The bandgap of vanadium beryllide is 0 eV, as it is metallic.

ZrV₂ is a metal, with no bandgap.

The conduction band of manganese pyrovanadate (Mn₂V₂O₇) lies around 1.75 eV above its valence band.

Calcium pyrovanadate is a semiconductor whose bandgap is 2.67 eV.

E_g(Ti0.993V0.007O2) = 3.18 eV.

The bandgap in calcium orthovanadate (Ca₃V₂O₈) amounts to 3.55 eV.